| compound | unit cell, experimental |
|---|---|
| C3H3AsNCl2 (P-1, 293 K) | 15.34 Å³ per atom |
| Li7Ge2 (Cmmm) | a = 9.24 Å, b = 13.21 Å, c = 4.63 Å |
| Cs2KU2Si4O14 (Cmmm, 296 K) | a = 8.49 Å, b = 11.689 Å, c = 7.613 Å, 16.42 Å³ per atom |
| C10H8I2N2Pt (C2/c, 295 K) | 13.24 Å³ per atom |
| Rb3VS4 (Pnma, 153 K) | a = 9.396 Å, b = 10.889 Å, c = 9.364 Å, 29.94 Å³ per atom |
| BaMn2(AsO4)2 (P-1, triclinic, beta-SrCo2(PO4)2 type, 293 K) | a = 5.798 Å, b = 7.094 Å, c = 9.817 Å |
| ErB2Rh3 (C2/m) | 12.79 Å³ per atom |
| BaTeF6 (Fdd2) | a = 15.059 Å, b = 15.206 Å, c = 9.005 Å, 16.11 Å³ per atom |
| Ti2CN (Fm-3m) | a = 4.281 Å |
| Cs10Ga9H25 (P63/mcm, 298 K) | a = 11.088 Å, c = 18.161 Å, 21.97 Å³ per atom |
| C16H23NO8 (P1, 100 K) | 9.02 Å³ per atom |
| SbP2N3SCl10 (Pnma) | a = 12.694 Å, b = 16.032 Å, c = 8.764 Å, 26.23 Å³ per atom |
| Zn0.9496Fe0.0504S (P63mc) | a = 3.825 Å |
| EuPd3S4 (Pm-3, charge-ordered cubic palladium bronze, 301 K) | a = 6.663 Å |
| C9H11 (P-1, 100 K) | 8.29 Å³ per atom |
| EuPtCd (Pnma, powder) | b = 4.364 Å |